Experimental results

- KBe2BO3F2 (R-3c, powder, 295 K): Mean linear compression coefficient of the c axis, -(dc/c0)/dP, under hydrostatic (not uniaxial) pressure from ambient to 10 GPa; positive means c shrinks. Average of the R-3c and R32 forms, which agree within error: value (measured) 1.9 1e-2 1/GPa
- AuI (P42/ncm, powder, 295 K): Linear compressibility of the in-plane a axis of tetragonal AuI, -(1/a) da/dP at ambient pressure and room temperature, from compression up to 3.3 GPa in a diamond-anvil cell (pressure, not biaxial strain); positive means a shrinks under pressure: value (measured) 1.98 1e-2 1/GPa
- ZrNCl (R-3m, along c, 295 K): Relative change of the stacking-axis lattice constant with pressure, (1/c)(dc/dP) at zero pressure, of chlorine-deintercalated beta-ZrNCl0.7 at room temperature, from a Murnaghan fit to data up to 5.2 GPa (negative means contraction): value (measured) -3.6 1e-2 1/GPa
- AuI (P42/ncm, powder): linear compressibility along a, -(1/a) da/dP, at ambient pressure: value (measured) 1.98 1e-2 1/GPa